Table 8. Bandgap of some solids
Material	$E_g$ (eV)
Zn0.9Ge0.9Ga0.2N2	3.05
HfGe	0
Tl2GeSe3	1.7
Ag4Ge	0